$E_g$(SnS1.88Se0.12) = 2.01 eV. CsSn0.28Ge0.72Br3 is characterized by a band gap of 2.3 eV. $E_g$(ZnSnP2 (chalcopyrite)) = 1.66 eV. SrNiSn3 has no band gap: it is a metal. The band gap of Bi12SnO20 (2.86 eV) is narrower than that of Ga4SnS7 (3.1 eV). Rb2Sn4S9 is characterized by a band gap of about 2.56 eV. Sn3N4 is a semiconductor. Its band gap is 1.55 eV. Cs2SnCl2.97Br3.03's band gap is approximately 3.59 eV. For AgIn0.95Sn0.05O2, the band gap is 2.05 eV.